The band gap of BaPt4Ge12 is 0 eV, as it is metallic.

Ba2MnO2Ag1.86Se2 has a 1.18 eV band gap.